formula & method & value [K] \\
\hline
SrFeO3 (Pm-3m, powder): Approximate temperature of a spin-glass-like transition (zero-field-cooled and field-cooled susceptibilities diverge below it; no long-range magnetic order) in cubic SrFe0.95Cr0.05O2.75, which has 5% of the Fe replaced by Cr and is oxygen-deficient & experiment & 60 \\
MoP (P-6m2): Superconducting transition temperature (onset, zero resistance reached, run 2) at 95 GPa, after rising monotonically with pressure. Not strictly hydrostatic; the WC-type structure was checked by diffraction only to 60.6 GPa, but the resistance shows no anomaly above that & experiment & 3.7 \\